| Crystal | Eg (eV) |
|---|---|
| EuZn2Sb2 | 0.45 |
| Zr5Sb3 | 0 |
| TmSbPd | 0.09 |
| LaSbSe2O | 1.0 |
| lanthanum antimonide (LaSb) | 0 |
| Ca5Sb2(NH)2 | 1.88 |
| PbSbO2Br | 2.67 |
| SbNbO4 | 3.1 |
| Rb3Sb2Br9 | 2.48 |
| Ba2Sb2O2S3 | 2.78 |